For Cu2.95SbSe4, $E_g$ = 0.29 eV. Take the band gap of CsInSe₂ to be 2.81 eV.